NiMoO4 (C2/m) is known to have a band gap of about 2.2 eV. Neon (Ne) is an insulator. Its band gap is 21.58 eV. For neodymium(II) oxide (NdO), the band gap is zero. With a band gap of 3.66 eV, Nd3WO6Cl3 is a wide-gap material.